Er(FeGe)2 is a metal, with no band gap. SrEr2S4 is characterized by a band gap of about 3.54 eV.